Ti3Mo7 (Im-3m) | experimental | nanoindentation hardness 5.8 GPa
Na (Im-3m, polycrystal, 295 K) | experimental | nanoindentation hardness 0.0023 GPa
GaP (F-43m, load 0.01 N) | experimental | nanoindentation hardness 11 GPa
TiSi (Pnma, polycrystal, load 0.05 N) | experimental | nanoindentation hardness 18 GPa
Ta0.52Al0.48B2.29 (P6/mmm, film) | experimental | nanoindentation hardness 31 GPa
Ni (Fm-3m, (100) face) | experimental | nanoindentation hardness 0.94 GPa
YCrB4 (Pbam, polycrystal, 97% dense, load 0.593 N) | experimental | nanoindentation hardness 24 GPa